Table 6. Band gap of some solids
Material	Eg (eV)
CuFeS2	0.53
CuAlBr2Cl2	4.39
CuSe3Br	2.0
Cu2S (chalcocite)	1.2
Cu2ZnSnSe4	1.0
CuGaSe2	1.68